With a bandgap of 2.6 eV, RbPb2Nb3O10 is a semiconductor. Rb2Hg6S7 and Rb2CuCl2Br2 have bandgaps of 1.55 and 1.88 eV, respectively. Rubidium lanthanum tantalate possesses a bandgap of about 3.88 eV. With a bandgap of approximately 2.6 eV, K3Rb3Zn4Sn3Se13 is a semiconductor. How wide is the bandgap in rubidium molybdenyl iodate? It's 3.1 eV. Rubidium calcium trifluoride (RbCaF3) is an insulator. Its bandgap is 10.9 eV. Rb3Sb2Br9 has a bandgap of approximately 2.48 eV. For Rb3Bi2Br9, E_g = 2.62 eV. What is the bandgap of Rb7NbAs4? It is around 1.8 eV.